lutetium dicarbide (LuC2)
Band gap: 0 eV

SiC (α)
Band gap: 3.0 eV

NbC0.5
Band gap: 0 eV

Na2Ca2(CO3)3
Band gap: 6.05 eV